It takes 2.96 eV to lift an electron across the energy gap of Pb0.1Cd0.9I2. The energy gap of Ag0.65Bi0.45I2 is 1.5 eV. Rubidium hexaiodotellurate(IV) (Rb2TeI6) has a wider energy gap (1.43 eV) than vanadium(III) iodide (0.7 eV). $E_g$(C5H6IN3O2) = 2.53 eV. Holmium sesquisulfide (Ho2S3) is characterized by an energy gap of 2.58 eV.